How wide is the band gap in KSnSb? It's around 0.54 eV.

The valence and conduction bands of Pb2.2Sn0.8O4 are separated by 2.5 eV.